For Cd0.9Be0.1Te, E_g = 1.72 eV.

MoBe12 is a metal (E_g = 0 eV).

Beryllium is a metal, with no band gap.

CsBe2BO3F2 (E_g = 8.23 eV) is an insulator.